formula, source, value [K]
"Li (R-3m, 9-layer polytype): Approximate temperature at which fcc lithium begins to form from the 9R (R-3m) martensite on warming at ambient pressure (onset of a hysteretic martensitic stacking transition)", experimental, 75
"VSb2O5 (C2/c, powder): Approximate temperature of the broad maximum in the magnetic susceptibility, which marks short-range antiferromagnetic correlations along the S = 1/2 V4+ chains (not a long-range ordering temperature)", experimental, 160
"La2CoMnO6 (P21/c, film, 15 nm): Ferromagnetic Curie temperature of a 15 nm thick Co-deficient (La2Co0.8Mn1.2O6) film on LSAT(001), higher than the 207 K of a 4 nm film on that substrate", experimental, 230
"BaTiO3 (R3m, powder): Temperature of the diffuse, relaxor-like ferroelectric-to-paraelectric transition (permittivity maximum) of a nanograined ceramic with 20% of Ti replaced by Hf (x = 0.20), down from 385 K in a coarser ceramic without Hf", experimental, 275
"Ru (P63/mmc): Temperature below which magnetic order sets in, in hcp Ru with 50 at.% of the Ru replaced by Fe (45 ± 10 K; inferred from hyperfine broadening of the Mössbauer line, kind of order not stated in the abstract)", experimental, 45
"Pt (Fm-3m): Melting temperature of platinum under a pressure of 57 ± 4.7 GPa (±120 K), up from 2041 K at ambient pressure", experimental, 3710
"CaO (Fm-3m): Critical temperature of the miscibility gap in rock-salt CaxSr1-xO, at x = 0.53, above which CaO and SrO mix in all proportions", experimental, 1173
"NbSe2 (P63/mmc, nanostructure, 1 layer): Superconducting transition temperature of a single (0001) layer (lowered from 7.2 K in the bulk crystal)", experimental, 3.1
"Fe2GeO4 (Fd-3m, powder): Upper magnetic ordering temperature of Fe2GeO4: on cooling, paramagnet to incommensurate amplitude-modulated antiferromagnetic order with propagation vector near (2/3, 2/3, 0)", experimental, 8.6
"Mn3GaN (Pm-3m, powder): Neel temperature (antiferromagnetic order) with all Ga replaced by Zn (x = 1, end member Mn3ZnN0.96); down from 288 K for Mn3GaN0.92 in the same study", experimental, 170
"Mn (I-43m, film): Néel temperature (antiferromagnetic order) of an evaporated α-Mn film with nominally 1 at.% V, down from 90 K in pure α-Mn films", experimental, 72
"Nb3Ge (Pm-3n, film): Superconducting transition temperature (the value itself, not a shift) of A15 Nb3Ge films with 25% of the Ge replaced by Ga, Nb3Ge0.75Ga0.25; the highest reached as growth conditions were varied, Tc rising as the lattice parameter fell", experimental, 18